| Compound | $E_g$ (eV) |
|---|---|
| silver(I) chromate | 1.8 |
| cobalt(II) chromite | 2.5 |
| chromic anhydride (CrO3) | 2.0 |
| chromium antimonide (CrSb) | 0 |